GeTe's band gap is 0.7 eV.

Ce2Te3 exhibits a band gap of 1.2 eV.

Mo0.91W0.09Te2 is a semiconductor whose band gap is 0.98 eV.

What is the band gap of NbTe2? It has none, as it is a metal.